AgIn5S8 is characterized by a band gap of approximately 1.8 eV.

The accepted value for the band gap of AgI (wurtzite) is 3.0 eV.

It takes about 2.18 eV to lift an electron across the band gap of AgGaO2 (β).

What is the band gap of NaAg2? It has none, as it is a metal.

AgInGeSe4 has a 1.58 eV band gap.

For Ag0.25Zn0.75, the band gap is zero.